LaRhSn has no energy gap: it is a metal. RhSe₃ is a semiconductor with an energy gap of 0.7 eV. Take the energy gap of RhAsS to be 1.2 eV. How wide is the energy gap in NaRhO₂? It's around 1.8 eV.